Ni3ZnN is metallic, so its bandgap is 0 eV. ZnGeGaN3 exhibits a bandgap of about 3.03 eV.